| Crystal | $E_g$ (eV) |
|---|---|
| FePSe3 | 1.3 |
| molybdenum diphosphide (MoP2) | 0 |